Some typical values of the bandgap are 1.96 eV for Cs2AgTlCl6 and 3.72 eV for silver selenite.